- FeCo (Pm-3m): Solid solubility limit of Nb in equiatomic FeCo (approximate, in atomic percent of the alloy); Nb added beyond this amount precipitates as a Nb-rich paramagnetic phase. The temperature and the site taken by Nb are not stated: value (experimental) 0.3 at% Nb